| Compound | Band gap (eV) |
|---|---|
| Ba3Zn6(TeO6)(Si2O7)2 | 4.4 |
| Ba3Zr2S7 | 1.28 |
| BaSiN2 | 4.1 |
| Cu2BaSnS4 | 1.95 |
| Sr0.98Ba0.02SnO3 | 3.97 |
| Na2Ba6Si46 | 0 |
| BaFe2S3 | 0.16 |
| BaCrO4 | 2.63 |
| Ag2BaGeSe4 | 1.57 |
| Ba3Si6O12N2 | 5.25 |